Bandgap
- La3InO: 0 eV
- La2TeO6: 4.3 eV